Experimental results

Researchers measured HfMn2 (P63/mmc) and found that its unit cell is a = 5 Å, c = 8.21 Å, 14.8 Å³ per atom. When MnH2SO5 (C2/c) is measured, the unit cell is 10.6 Å³ per atom. When Dy5Rh2In4 (Pbam, polycrystal, 295 K) is measured, the unit cell is a = 7.95 Å, b = 18.06 Å. When Zr0.9417Sc0.0583O1.9709 (P42/nmc, nanostructure) is measured, the unit cell is c = 5.16 Å. When Na4SiS4 (P212121, powder, orthorhombic, subcell without superstructure) is measured, the unit cell is b = 8.78 Å, c = 6.89 Å. When TlAg3S2 (Pbcn) is measured, the unit cell is a = 8.16 Å, b = 8.79 Å, c = 7.03 Å, 21.0 Å³ per atom. Researchers measured Na2CuP (Cmcm) and found that its unit cell is a = 8.67 Å, b = 6.98 Å, c = 5.3 Å, 20.0 Å³ per atom. Researchers measured La2Mg17 (P63/mmc) and found that its unit cell is a = 10.36 Å, c = 10.24 Å, 25.0 Å³ per atom. Researchers measured Ti5.016Si2.824Al0.16 (P63/mcm) and found that its unit cell is a = 7.48 Å, c = 5.15 Å. Researchers measured HoAl7Au3 (R-3c) and found that its unit cell is a = 8.01 Å, c = 20.91 Å, 17.6 Å³ per atom. Researchers measured C10H14O4Pt (P-1, 200 K) and found that its unit cell is 9.5 Å³ per atom. When Sr2LiAlSi2 (Cmce, Na2LiAlP2 type, orthorhombic, Cmce setting, 200 K) is measured, the unit cell is a = 12.53 Å, b = 14.47 Å, c = 6.27 Å.